Table 6. Energy gap of some solids
Material	E_g (eV)
YBa₂Cu₃O₆	1.7
yttrium monosulfide (YS)	0
Y₃Pd	0
Rh₅Y	0
YRuB₂	0
YRh₄B₄	0
YMn₂O₅	1.21
Ru₂Y	0
strontium yttrium niobate	3.9
Y₃Os₄Ge₁₃	0